| Crystal | Band gap (eV) |
|---|---|
| CdTiO3 | 2.8 |
| Bi2InNbO7 | 2.7 |
| Lu0.5Pr0.5VO4 | 3.21 |
| MgTiO3 | 3.7 |
| Pb3MgNb2O9 | 3.41 |
| Li3TaO4 | 4.65 |